formula & method & Vickers hardness [GPa] \\
\hline
V3B2 (P4/mbm, load 0.49 N) & experiment & 22 \\
B (R-3m, polycrystal) & experiment & 38 \\